Measured properties

GaSe (P63/mmc): Approximate lowest sulfur fraction x in GaSe1-xSx at which crystals are of the beta (P63/mmc) type, which persists up to GaS; from x of about 0.05 to 0.4 they are of the gamma type | experimental | value 0.5 S/(S+Se) fraction